Values from experiment

compound	value (experimental) [°C]
BaTiO3 (R3m): Ferroelectric ordering temperature (cubic to rhombohedral, permittivity maximum on cooling) with 15% of Ti replaced by Sn	13
VO2 (P42/mnm, film): Metal-insulator transition temperature (metallic rutile to V-V dimerised monoclinic M1) of VO2 doped with about 0.7 at.% N, lowered from 68 °C in undoped VO2 films	50
NaS (P-62m): Temperature of the structural transition of NaS at ambient pressure: the P-62m form (α-Na2S2) is stable below it, and the P63/mmc form (β-Na2S2, Li2O2 type) is the higher-temperature form	170
BaTiO3 (P4mm): Ferroelectric Curie temperature (tetragonal to cubic) of BaTiO3 with 30% of Ba replaced by Sr, down from 125 °C without Sr	35
BaTiO3 (R3m): Temperature of the transition from rhombohedral to orthorhombic ferroelectric order with 20% of the Ba replaced by Sr (-80 °C in pure BaTiO3)	-90